E_g(magnesium niobate (MgNb2O6)) = 4.2 eV.

Thallium sesquioxide (Tl2O3) (E_g = 1.4 eV) is a semiconductor.